The accepted value for the band gap of Co(SbO₃)₂ is around 1.82 eV. CeCoIn₅ has no band gap: it is a metal. With a band gap of approximately 0.35 eV, CoAs₂ is a narrow-gap material. For CoGeTe, Eg = 0.6 eV.